compound	unit cell (lab-measured)
Ba2InPaO6 (Fm-3m, powder)	a = 8.596 Å
NaGa(GeO3)2 (C2/c, 293 K)	a = 9.928 Å, b = 8.855 Å, c = 5.468 Å
BaSn2 (P-3m1, powder, EuGe2-type hexagonal (hP3))	a = 4.655 Å
C16H10HgN4S4 (C2, 105 K)	12.51 Å³ per atom
Zr5Ge3Ru0.5 (P63/mcm, doped, hexagonal Mn5Si3-type)	a = 8.056 Å, c = 5.623 Å
Hf0.5Zr0.5C0.87 (Fm-3m)	a = 4.668 Å
CaFe4As3 (Pnma, 293 K)	a = 11.895 Å, b = 3.743 Å, c = 11.61 Å, 16.15 Å³ per atom
SrGe4O9 (P321, 293 K)	a = 11.344 Å, c = 4.75 Å, 12.60 Å³ per atom